Pb2As2S5
Gap: 1.64 eV

Zn0.05Cd0.95S
Gap: 2.48 eV